Measured properties

Q: What band gap has been measured for PbBi0.4Sb1.6Te4 (R-3m, PbBi2Te4-type layered structure of seven-layer units, scanning tunnelling spectroscopy, 4.5 K)?
A: 0.2 eV.

Task: give the experimental result for Ba3Lu4O9 (R3, powder, diffuse reflectance).
Answer: band gap 5.6 eV

Q: What band gap has been measured for Pb0.98Cd0.02Te (Fm-3m, film, spectroscopic ellipsometry)?
A: 0.4 eV.

Q: What band gap has been measured for RbZn4As3 (P4/mmm, polycrystal, Arrhenius fit of intrinsic resistivity above 595 K)?
A: 0.6 eV.

Q: What band gap has been measured for CuGa0.99In0.01Se2 (I-42d, absorption edge from reflectance and transmittance)?
A: 1.7 eV.

Q: What band gap has been measured for GaSb (F-43m)?
A: 0.7 eV.

Task: give the experimental result for Ag2S (P21/c, monoclinic phase I (distorted anti-PbCl2 type), synchrotron IR transmission).
Answer: band gap 0.9 eV

Q: What band gap has been measured for MoSe2 (P63/mmc, film, 2 layers, scanning tunnelling spectroscopy, 5 K)?
A: 1.6 eV.

Task: give the experimental result for Li0.2Na0.8AsSe2 (Cc).
Answer: band gap 1.6 eV

Task: give the experimental result for NbO2 (I41/a, film, 20 nm, distorted rutile (low-temperature tetragonal), FTIR reflectance and transmittance).
Answer: band gap 0.6 eV

Task: give the experimental result for Al0.85Ga0.15As0.56Sb0.44 (F-43m, photoluminescence, 8 K).
Answer: band gap 1.5 eV

Q: What band gap has been measured for SnH5CI2.3Br0.7N2 (Amm2, film, wavelength of the band-edge photoluminescence peak)?
A: 1.6 eV.